FeGa₅U is a metal ($E_g$ = 0 eV). For Fe₂Ge₂Yb, the band gap is zero. ZnFe₄CoO₈ is a semiconductor whose band gap is 1.31 eV. LaFe₂As₂ has no band gap: it is a metal.